Consider Cu3LuS3, which has a band gap of 1.5 eV.

Lu2NiMnO6 has a band gap of 1.56 eV.